CeNi2B2C (I4/mmm) by measurement -> unit cell a = 3.637 Å, c = 10.224 Å
EuCo2P2 (I4/mmm, powder, ThCr2Si2-type tetragonal, 300 K) by measurement -> unit cell a = 3.76 Å, c = 11.337 Å
Bi0.86Sb0.14 (R-3m, 15 K) by measurement -> unit cell a = 4.518 Å, c = 11.777 Å
LuNi2 (F-43m, polycrystal) by measurement -> unit cell a = 14.11 Å
TiPbO3 (I4/m, 293 K) by measurement -> unit cell a = 12.385 Å, c = 3.82 Å, 14.65 Å³ per atom
Sm8CrTe13Cl (Cmc21, 153 K) by measurement -> unit cell a = 4.228 Å, b = 26.575 Å, c = 23.829 Å, 29.10 Å³ per atom
Zn2SeS (F-43m) by measurement -> unit cell a = 5.559 Å
C6H18BGaO (P21/c, 190 K) by measurement -> unit cell a = 11.531 Å, b = 7.647 Å, c = 12.552 Å
NaClO3 (P213) by measurement -> unit cell a = 6.56 Å, 14.12 Å³ per atom
CoIN2O2 (Pnma) by measurement -> unit cell a = 10.58 Å, b = 3.86 Å, c = 12.66 Å, 21.54 Å³ per atom
C3H4O2N3 (P-1, 150 K) by measurement -> unit cell 9.16 Å³ per atom
Sn0.975Mn0.025O2 (P42/mnm) by measurement -> unit cell a = 4.736 Å, c = 3.184 Å